BiOI is a semiconductor. Its band gap is 1.79 eV.

The valence and conduction bands of Gd2CuO4 are separated by 1.41 eV.

LiH3(SeO3)2 has a band gap of around 4.9 eV.

It takes 3.2 eV to lift an electron across the band gap of SrTiO3.

With a band gap of 7.0 eV, Ca2MgSi2O7 is an insulator.

The conduction band of Eu2ZnGe2S6O lies about 2.35 eV above its valence band.